Band-gap energy
- La2Ni2In: 0 eV
- Ga1.4In0.6O3: 3.98 eV
- Cd(InTe2)2: 1.15 eV
- InPb: 0 eV
- In2O3: 2.8 eV
- LiIn(IO3)4: 4.27 eV